## Cs2PuO2Cl4 (C2/m, 100 K)
Measured results
unit cell: a = 11.785 Å, b = 7.693 Å, c = 5.729 Å

## YNiCo3Si (P6/mmm, hexagonal CaCu5-type, 300 K)
Measured results
unit cell: a = 4.919 Å, c = 3.951 Å

## TlI (Cmcm)
Measured results
unit cell: a = 4.57 Å, b = 12.92 Å, c = 5.24 Å, 38.67 Å³ per atom

## EuSrCoFeO6 (Pnma, powder, orthorhombic disordered double perovskite, 300 K)
Measured results
unit cell: a = 5.399 Å, b = 7.633 Å, c = 5.423 Å